Experimental results

- GeTe (R3m, polycrystal, 300 K): Hall hole concentration at 300 K with 8% of the Ge in GeTe replaced by Ag; up from 8e20 cm-3 in undoped GeTe: value (measured) 30 1e20 cm-3
- GeTe (R3m, polycrystal, 300 K): Hall hole concentration at 300 K with 4% of the Ge in GeTe replaced by Ag; up from 8e20 cm-3 in undoped GeTe: value (measured) 17 1e20 cm-3
- FeSi (P213): Critical concentration of Al on Si sites above which insulating FeSi has metallic low-temperature conductivity, assuming one hole per Al (uncertainty 1.1e20 cm-3; FeSi1-xAlx is metallic for x of 0.01 and above): value (measured) 3.3 1e20 cm-3